| Compound | $E_g$ (eV) |
|---|---|
| ZnIn2Te4 | 1.4 |
| Zn0.12Mn0.88Ga2Se4 | 2.65 |
| Sr2ZnCu2(SeO)2 | 2.16 |
| Cu2.03Zn1.04Ge0.66Si0.31Se4 | 1.47 |
| ZnGa2Te4 | 1.35 |
| ZnS | 3.67 |